HfS1.2Se0.8
Energy gap: 1.66 eV

Pd2HfIn
Energy gap: 0 eV

CsHfCuS3
Energy gap: 1.7 eV

HfMo2
Energy gap: 0 eV